For AlOs, the band gap is zero. The valence and conduction bands of Al2CdSe4 are separated by 2.95 eV.